Cd0.5Ca0.5O has a 2.83 eV bandgap.

The bandgap is 2.08 eV in Ca3Fe2Cl2O5, against 0.43 eV in Ca5Ga2Sb6.

For Ca2Al3Si4, the bandgap is zero.

Ca2BN2Cl is characterized by a bandgap of approximately 3.99 eV.

The valence and conduction bands of CaCuO2 are separated by approximately 1.5 eV.

CaRbFe4As4 is a metal (E_g = 0 eV).

Ca3SiO has a bandgap of about 0.87 eV.

Take the bandgap of LiCaAlF6 to be approximately 12.65 eV.

Take the bandgap of Ca2CdAs2 to be 1.0 eV.